Values from experiment

compound, source, value [mol% GeO2]
"SiO2 (P42/mnm): Solubility of Ge on the Si site of stishovite: GeO2 content of the stishovite solid solution that forms from coesite plus GeO2-rich rutile (argutite) at 9 GPa and 1200 °C. This is a phase-equilibrium composition, not an enthalpy; the solubility is reported to decrease at higher pressure", measured, 18